By experiment, one obtains for NaNO3 (R-3c, for ¹⁷O, by NMR, for O) a quadrupole coupling of 12.5 MHz. Measurements on Zr (P63/mmc, for ⁹¹Zr, at 4.2 K, by nuclear magnetic resonance, on a polycrystal, for Zr) yield a quadrupole coupling of 18.7 MHz. By experiment, one obtains for RbClO4 (Pnma, for ⁸⁷Rb, by nuclear magnetic resonance, on a single crystal, for Rb) a quadrupole coupling of 3.3 MHz. Measurements on Al2O3 (C2/m, for ²⁷Al at the tetrahedral site, the larger of two, by nuclear magnetic resonance, on a mixture with corundum, for Al) yield a quadrupole coupling of 6.4 MHz.